Reported measurements

compound	value (experimental) [uOhm cm]
Ti (P63/mmc, 1160 K): Electrical resistivity of hcp (alpha) Ti at 1160 K, just below its change to bcc at 1166 K (the bcc phase has 147.0 uOhm cm at 1180 K); room-temperature dimensions used	161.8
Mo (Im-3m, film, 293 K): In-plane room-temperature resistivity of a 50 nm thick epitaxial W(001)/Mo(001) superlattice with bilayer period 1.7 nm (60 layers), up from 7.10 uOhm cm at period 50 nm	8.62
Nb3Sn (Pm-3n, film): Residual resistivity just above the superconducting transition of a co-evaporated Nb3Sn film with 1.5 at% Ga, up from 10 uOhm cm in the undoped film of the same series	34